| Compound | Bandgap (eV) |
|---|---|
| CdLa2O2Se2 | 3.3 |
| CdYb2S4 | 2.5 |
| Cd0.37Zn0.63Se | 2.23 |
| Rb2Cd(SeO3)2 | 4.75 |
| Cd | 0 |
| Na6Cd7S10 | 2.62 |